Band gap
- RhBi2: 0 eV
- Ce2RhIn8: 0 eV